Measured properties

When Ta7Fe6 (R-3m, polycrystal, load 0.045 N) is measured, the nanoindentation hardness is 17 GPa.
Researchers measured C4H9NO3 (P212121, (001) face) and found that its nanoindentation hardness is 2 GPa.
Researchers measured TiN (Fm-3m) and found that its nanoindentation hardness is 23 GPa.
Researchers measured PbTe (Fm-3m, (001) face, load 0.001 N, 295 K) and found that its nanoindentation hardness is 0.49 GPa.
Researchers measured CeN (Fm-3m, film, (001) face) and found that its nanoindentation hardness is 15 GPa.